Take the energy gap of AgSbO3 (ilmenite) to be 2.4 eV. LuMnO3 exhibits an energy gap of 1.1 eV. With an energy gap of 1.76 eV, BiOBr0.375I0.625 is a semiconductor. For Cu2PbO2, the energy gap is 1.7 eV.